Table 8. Bandgap of some solids
Material	Eg (eV)
NaLiZnS2	3.41
LiH3(SeO3)2	4.9
Li2MnSnSe4	2.03
lithium metaborate	7.56
Li2PbGeS4	2.41
LiGe2N3	4.16